LaNi4Cu has no energy gap: it is a metal.

LaRhGe3 is a metal, with no energy gap.